{"formula": "AlAs (F-43m, film, 12 K): Linear coefficient of the indirect Gamma-X gap of Al(x)Ga(1-x)As in the Al fraction x, in the fit Eg = 1.988 + 0.207x + 0.055x^2 eV to samples with 0.38 < x < 0.81. Positive means that the gap widens with Al, so it narrows as Ga replaces Al", "source": "measured", "value [eV per unit Al fraction]": 0.207}